UPdSb
Band gap: 0 eV

UPt₂Si₂
Band gap: 0 eV

UPdIn
Band gap: 0 eV

InRh₂U₂
Band gap: 0 eV

USn₃
Band gap: 0 eV

Pt₂SnU₂
Band gap: 0 eV

U₃Ir
Band gap: 0 eV

As₄U₃
Band gap: 0 eV

U₃Au₃Sn₄
Band gap: 0 eV

UNi₂
Band gap: 0 eV